Barium zirconium trisulfide possesses a forbidden gap of about 1.81 eV.

RbBiS2 is a semiconductor with a forbidden gap of 1.36 eV.

Li4CdGe2S7 exhibits a forbidden gap of 3.6 eV.

For NaInS0.5Se1.5, the forbidden gap is about 2.48 eV.